With a band gap of about 2.6 eV, RbPb2Nb3O10 is a semiconductor.

What is the band gap of Nb3Tl? It has none, as it is a metal.

The band gap is 4.18 eV in LiNb0.25Ta0.75O3, against 3.6 eV in KTa0.5Nb0.5O3.

Consider barium metaniobate (BaNb2O6), which has a band gap of 3.77 eV.

Cerium orthoniobate (CeNbO4) exhibits a band gap of 3.25 eV.